Si4P4Ru
Forbidden gap: 1.9 eV

NbSi2
Forbidden gap: 0 eV

PrCu2Si2
Forbidden gap: 0 eV

Mn0.47Zn0.53SiN2
Forbidden gap: 3.8 eV